Na₂HC₃N₃O₃ possesses a bandgap of 5.06 eV. Take the bandgap of C₁₄H₁₀ to be 3.9 eV. The accepted value for the bandgap of Ba1.8H2.6I is 3.1 eV. CeRuSiH is a metallic conductor, and has no bandgap. The bandgap of indium hydroxide (In(OH)₃) is around 5.15 eV. The conduction band of K₂HC₃N₃O₃ lies about 4.94 eV above its valence band. C₁₈H₁₀Cl₂O₂S₂'s bandgap is approximately 2.08 eV. BaGe₃ is metallic, so its bandgap is 0 eV. For GeS0.15Se0.85, $E_g$ = 1.21 eV. For SrNi₂Ge₂, the bandgap is zero.